Forbidden gap
- LiAlB14: 1.82 eV
- LiAl: 0 eV
- AgAlP2Se6: 2.42 eV
- CaMg2AlN3: 3.54 eV
- Mo3Al2C: 0 eV
- CePd2Al: 0 eV
- CdAl2S4: 4.2 eV
- MoAl2: 0 eV
- Zr4Al3: 0 eV
- CeAuAl3: 0 eV